Measured properties

formula	unit cell (experimental)
CsZnPO4 (Pna21)	a = 9.236 Å, b = 9.342 Å, c = 5.462 Å, 16.83 Å³ per atom
La5Ge3 (P63/mcm, polycrystal)	a = 8.946 Å, c = 6.893 Å
Fe2O3 (R-3c)	a = 5.035 Å, c = 13.747 Å, 10.06 Å³ per atom
H4C3NO2 (P21/c, 180 K)	10.45 Å³ per atom
Mo0.6Ta0.4S2 (P63/mmc)	a = 3.234 Å, c = 12.13 Å
SnPS3 (Pc, powder, 293 K)	a = 6.523 Å
MnCO3 (R-3c, powder, rhodochrosite, hexagonal setting)	c = 15.68 Å
LuMn6Sn6 (P6/mmm, powder)	a = 5.508 Å, c = 8.989 Å
Bi2Sr2CaCu2O8 (I4/mmm, powder)	a = 3.825 Å, c = 30.82 Å
Nd2Zn5Sn (Cmcm, 200 K)	a = 4.449 Å, b = 16.51 Å, c = 9.066 Å, 20.81 Å³ per atom
DyCuSeO (P4/nmm)	c = 8.709 Å
C18H11F5 (P-1, 183 K)	a = 6.091 Å, b = 8.179 Å, c = 14.72 Å